InBr has a band gap of 2.13 eV.

For BiOBr0.625I0.375, $E_g$ = 1.84 eV.

CsSnI₂Br is a semiconductor with a band gap of 1.4 eV.

CsSn₂Br₅ exhibits a band gap of about 3.3 eV.

The band gap of Cs₂Sn₂IBr₅ is 1.71 eV.

How wide is the band gap in BiOBr? It's 2.75 eV.

The accepted value for the band gap of BiI0.3Br0.7 is approximately 0.2 eV.

NiBr₂ is known to have a band gap of approximately 3.5 eV.

How wide is the band gap in Rb₂SnBr₃Cl₃? It's 3.14 eV.

It takes about 2.53 eV to lift an electron across the band gap of CsPbBr1.8Cl1.2.